Measured properties

composition, source, Debye temperature [K]
"Mo (Im-3m, from the elastic constants, on a single crystal)", lab-measured, 474